Nb₂P₅ is a metal, with no bandgap.

Ba0.5Sr0.5Nb2O6's bandgap is 3.4 eV.

The conduction band of PbFe0.5Nb0.5O3 lies 2.67 eV above its valence band.

Bi₂GaNbO₇'s bandgap is about 2.75 eV.

What is the bandgap of NbP? It has none, as it is a metal.

How wide is the bandgap in Cs₂Nb₄O₁₁? It's 3.7 eV.